Laboratory data

compound, source, value [K]
"CoTa2O6 (P42/mnm, powder): approximate antiferromagnetic ordering temperature with 46% of the Co replaced by Fe, the bicritical point where the Co-rich and Fe-rich magnetic structures meet", lab-measured, 4.9
"Zr2Co (I4/mcm, polycrystal): Bulk superconducting transition temperature of Zr2Co with 21.6% of the Co replaced by Ni (5.9 K without Ni)", lab-measured, 6.1
"MnCu2GeS4 (Pmn21, polycrystal): Néel temperature (antiferromagnetic order) of Cu2MnSiS4, with all Ge replaced by Si (x = 1)", lab-measured, 8
"Mn2Sn (P63/mmc, polycrystal): Curie temperature (presumed ferrimagnetic to paramagnetic) of Mn-deficient Ni2In-type Mn1.68Sn", lab-measured, 270
"Mn2AlB2 (Cmmm, powder): Curie temperature (ordering of the ferromagnetic component) with 50% of the Mn replaced by Fe", lab-measured, 130
"Nb (Im-3m, film): Approximate temperature at which, on warming, the non-cubic (quadrupole-split) site of isolated implanted Li in bcc Nb becomes unstable; close to room temperature Li occupies the cubic substitutional site", lab-measured, 50
"BaTiO3 (R3m, powder): Temperature of the rhombohedral-to-orthorhombic ferroelectric transition of BaTiO3 with no Hf (x = 0), the reference of a Hf-for-Ti series", lab-measured, 205
"CrB2 (P6/mmm): Antiferromagnetic Neel temperature of CrB2 grown from boron-deficient feed to vary the B vacancy content (nominal B/Cr = 1.90 as tabulated, end of ingot; actual vacancy content not measured). Stoichiometric feed gave 86.1 to 88.6 K, with no clear trend in boron content", lab-measured, 88.3
"LaCoO3 (R-3c, powder): Approximate Néel temperature (G-type antiferromagnetic order) with half the Co replaced by Fe", lab-measured, 270
"Fe3Sn (P63/mmc, powder): Curie temperature, below which the Fe spins order ferromagnetically (parallel, easy basal plane); measured in a field of 100 Oe", lab-measured, 725
"GdNi5 (P6/mmm, powder): Ferrimagnetic compensation temperature (Gd and Co/Ni sublattice moments cancel) of GdCo3.5Ni1.5, 70% of Ni replaced by Co, from the magnetization minimum in 10 kOe", lab-measured, 157
"CaFe(SiO3)2 (C2/c, powder): Curie-Weiss temperature of the paramagnetic state, fitted above about 100 K; the positive sign means that ferromagnetic coupling dominates, although the crystal orders antiferromagnetically", lab-measured, 40.2